La₂TiZnO₆'s band gap is 3.9 eV. The band gap in bismuth titanium niobate amounts to approximately 3.1 eV. OsTi is a metal (E_g = 0 eV). Pentatitanium trisilicide has a band gap of 0 eV. It is a metal. Ti₅Ge₃ is metallic, so its band gap is 0 eV. It takes 1.86 eV to lift an electron across the band gap of LiCu₃TiSe₄.